The forbidden gap of Lu0.5Ho0.5VO4 is around 3.68 eV.

Li3VO4 exhibits a forbidden gap of about 3.87 eV.

LaVO3 and KVO3 have forbidden gaps of 1.1 and 3.1 eV, respectively.

It takes around 0.3 eV to lift an electron across the forbidden gap of GeV4S8 (F-43m).

Take the forbidden gap of FeVO4 to be 2.1 eV.